Energy gap
- Ag2SrGeS4: 1.73 eV
- UFe2Ge2: 0 eV
- CaGe3: 0 eV
- Ba1.764H2.529I: 3.1 eV
- Mn3As2H26S8N10: 2.46 eV
- C6H6: 8.0 eV